Reported measurements

composition, source, unit cell
BaSnO3 (Pm-3m), experimental, "a = 4.109 Å, 13.87 Å³ per atom"
"KNbO3 (Amm2, ceramic, orthorhombic perovskite, Amm2 setting, 300 K)", experimental, "a = 3.971 Å, b = 5.693 Å, c = 5.713 Å"
"CsTe2O6 (Fd-3m, 233 K)", experimental, "a = 10.321 Å, 15.27 Å³ per atom"
"PrCuO2 (R-3m, powder)", experimental, "a = 3.752 Å, c = 17.086 Å"
"Ba0.89Sr0.11TiO3 (P4mm, 295 K)", experimental, "a = 3.987 Å, c = 4.014 Å"
K2Hg3(SnS4)2 (Aea2), experimental, "a = 19.563 Å, b = 9.853 Å, c = 8.467 Å"
"H6C2SN4 (C2/c, 295 K)", experimental, 9.82 Å³ per atom
"LaRuPO (P4/nmm, powder)", experimental, "a = 4.047 Å, c = 8.406 Å"
"C4H8Cl2N8Zn (P21/c, 293 K)", experimental, "a = 4.931 Å, b = 14.616 Å, c = 15.503 Å"
"K2SO4 (Pnma, 50 K)", experimental, "a = 7.423 Å, b = 5.722 Å, c = 10 Å, 15.17 Å³ per atom"
"Ti (P63/mmc, powder, alpha, hcp)", experimental, a = 2.951 Å
"H10C3BrNO (P-1, 293 K)", experimental, 9.42 Å³ per atom
"HfGe (Pnma, polycrystal)", experimental, c = 5.355 Å
GdIr2Si2 (I4/mmm), experimental, "a = 4.06 Å, c = 9.93 Å"
Ba2MgReO6 (Fm-3m), experimental, "a = 8.085 Å, 13.21 Å³ per atom"
"Tl2CdSnTe4 (I-42m, 175 K)", experimental, "a = 8.425 Å, c = 7.217 Å, 32.02 Å³ per atom"
"AlFeO3 (Pna21, 30 K)", experimental, "a = 4.979 Å, b = 8.547 Å, c = 9.235 Å, 9.82 Å³ per atom"
"H10C6O (P212121, 150 K)", experimental, "a = 5.374 Å, b = 7.039 Å, c = 15.191 Å, 8.45 Å³ per atom"
"Ca2Al9Ir3 (Cmcm, 293 K)", experimental, "a = 12.955 Å, b = 7.583 Å, c = 9.617 Å, 16.87 Å³ per atom"
"C5H10O3N2 (P212121, 295 K)", experimental, "a = 7.53 Å, b = 9.511 Å, c = 9.685 Å, 8.67 Å³ per atom"
"KFeSO4F (Pna21, 295 K)", experimental, "a = 13.151 Å, b = 6.539 Å, c = 10.869 Å, 14.60 Å³ per atom"
FeWO4 (P2/c), experimental, 11.66 Å³ per atom
Li4TaN3 (Ibca), experimental, "a = 4.915 Å, b = 9.731 Å, c = 14.145 Å, 10.57 Å³ per atom"
Ag5Te2Cl (P21/c), experimental, 22.66 Å³ per atom